YbPd has an energy gap of 0 eV. It is a metal.

YbNbO4 (E_g = 4.9 eV) is a wide-gap material.

YbGa5Co is metallic, so its energy gap is 0 eV.

YbB6 is characterized by an energy gap of 0.3 eV.